What is the bandgap of BaGa2SiS6? It is about 3.75 eV.

KBa2Ta3O10's bandgap is around 3.5 eV.

Consider BaIrO3, which has a bandgap of about 0.15 eV.

The bandgap of BaF2 is about 10.59 eV.

Ba3Sc2Cu2Se2O5 has a 3.09 eV bandgap.

Li2BaGeSe4 is a semiconductor. Its bandgap is around 2.4 eV.

B4.3C's bandgap is 2.09 eV.

YRuB2 is metallic, so its bandgap is 0 eV.

Cr2B is a metallic conductor, and has no bandgap.

How wide is the bandgap in CsGeB3O7? It's 5.76 eV.